RbAsF6 (R-3) | lab-measured | unit cell a = 7.497 Å
LaBPt2 (P6222) | lab-measured | unit cell a = 5.522 Å, c = 7.898 Å, 17.38 Å³ per atom
BiRhO3 (Pnma, powder) | lab-measured | unit cell a = 5.81 Å, b = 7.772 Å, c = 5.351 Å
Sn3BrF5 (P21/c) | lab-measured | unit cell 19.28 Å³ per atom
C8H11Cl2NPtSe (P-1, 293 K) | lab-measured | unit cell 11.64 Å³ per atom
S (P2/c, 120 K) | lab-measured | unit cell 25.48 Å³ per atom
Ba2TaO3N (I4/mmm) | lab-measured | unit cell a = 4.115 Å, c = 13.378 Å
Ca0.1Zr0.1Dy1.8Ti2O7 (Fd-3m, cubic pyrochlore) | lab-measured | unit cell a = 10.124 Å
H8C3NCl (P21/c, 293 K) | lab-measured | unit cell 9.43 Å³ per atom
NbCoSn (F-43m) | lab-measured | unit cell a = 5.956 Å
Na2TiFeP3O12 (P213) | lab-measured | unit cell a = 9.837 Å, 12.52 Å³ per atom
InFeCo2 (Fm-3m) | lab-measured | unit cell a = 5.716 Å, 11.67 Å³ per atom
Lu2FeAl4Ge2 (I4/mmm, polycrystal) | lab-measured | unit cell c = 19.367 Å
Cu2.10Zn1.03Ge0.42Si0.54Se4 (I-4) | lab-measured | unit cell a = 5.592 Å, c = 10.959 Å
AuSbTe (C2/c, powder, 295 K) | lab-measured | unit cell a = 11.956 Å, b = 4.483 Å, c = 12.341 Å
CaIr0.3Pt0.7O3 (Cmcm) | lab-measured | unit cell a = 3.132 Å, b = 9.905 Å, c = 7.33 Å